Reported measurements

Mg3Sb1.4925Bi0.4975Te0.01 (P-3m1) was studied experimentally, and its shear modulus equals 16.4 GPa. NiO (Fm-3m, 298 K) was studied experimentally, and its shear modulus equals 90.77 GPa. Fe2SiO4 (Pnma) was studied experimentally, and its shear modulus equals 50.9 GPa. As measured, SiC1.017B0.015 (P63mc, 6-layer polytype, 98% dense, 293 K) is found to have a shear modulus of 179 GPa. RbCoF3 (Pm-3m) was studied experimentally, and its shear modulus equals 39.7 GPa. Al2O3 (R-3c) was studied experimentally, and its shear modulus equals 159.1 GPa. As measured, Ti6AlSiC4 (P63/mmc, 300 K) is found to have a shear modulus of 136.8 GPa. As measured, Fe0.943O (Fm-3m) is found to have a shear modulus of 46.8 GPa. As measured, LiCoO2 (R-3m) is found to have a shear modulus of 80 GPa. SiO2 (C2/c, polycrystal) was studied experimentally, and its shear modulus equals 60.2 GPa. As measured, Ge (Fd-3m) is found to have a shear modulus of 55.3 GPa. As measured, PbSe (Fm-3m) is found to have a shear modulus of 26.2 GPa.